Experimental results

By experiment, one obtains for CeSc3B4O12 (R32) a unit cell of a = 9.796 Å, c = 7.96 Å, 11.03 Å³ per atom. Measurements on Nb3FeS6 (P6322) yield a unit cell of a = 5.761 Å, c = 12.201 Å, 17.53 Å³ per atom. By experiment, one obtains for BaSiPt (P213, 293 K) a unit cell of a = 6.624 Å. By experiment, one obtains for In0.42Sn0.58Te (Fm-3m) a unit cell of a = 6.28 Å. By experiment, one obtains for FeSbS (P21/c) a unit cell of 16.63 Å³ per atom. Measurements on Mn4Nb2O9 (P-3c1, powder) yield a unit cell of a = 5.326 Å, c = 14.307 Å. Measurements on CoH18C6N2Cl4 (P-1, 183 K) yield a unit cell of 11.26 Å³ per atom. By experiment, one obtains for ZnSnAs2 (I-42d) a unit cell of a = 5.85 Å, c = 11.7 Å. Measurements on BaFe4O7 (P63/m) yield a unit cell of a = 5.16 Å, c = 13.811 Å, 13.27 Å³ per atom. By experiment, one obtains for Nb3.192Al0.808 (Pm-3n) a unit cell of a = 5.196 Å. Measurements on LuHSe (P-6m2) yield a unit cell of c = 3.824 Å. By experiment, one obtains for KNb(CuSe2)2 (Ama2, 106 K) a unit cell of a = 7.645 Å, b = 18.791 Å, c = 5.663 Å. By experiment, one obtains for SmMgIn (P-62m) a unit cell of a = 7.613 Å, c = 4.703 Å. By experiment, one obtains for Al3Sc0.52Zr0.48 (Pm-3m) a unit cell of a = 4.092 Å. By experiment, one obtains for Rb3Cu2Cl7 (Ccce) a unit cell of a = 7.216 Å, b = 24.843 Å, c = 7.216 Å, 26.95 Å³ per atom. Measurements on Rb3AlF6 (Fddd, 299 K) yield a unit cell of a = 12.441 Å, b = 17.647 Å, c = 37.201 Å. By experiment, one obtains for KNa2TbSi8O24 (C2/m, 298 K) a unit cell of 15.28 Å³ per atom. By experiment, one obtains for Ce2Fe2S2O3 (I4/mmm, powder) a unit cell of c = 17.652 Å. Measurements on Na2Sn2C3O6F3 (P-1, 293 K) yield a unit cell of 13.95 Å³ per atom. By experiment, one obtains for Nd4Mn2Cd0.97Si4 (C2/m, 296 K) a unit cell of a = 16.099 Å, b = 4.275 Å, c = 7.252 Å. Measurements on BH6C6O2F (P21/c, 294 K) yield a unit cell of 10.13 Å³ per atom. Measurements on Ba3Ta2Se9 (P21/c, monoclinic Ba3TM2Se9 type, 273 K) yield a unit cell of a = 7.358 Å, b = 12.374 Å, c = 17.593 Å. By experiment, one obtains for K2Mn2(CN)6 (P21/c) a unit cell of b = 7.412 Å. By experiment, one obtains for KAs2HO6 (P21/c, 293 K) a unit cell of 13.29 Å³ per atom.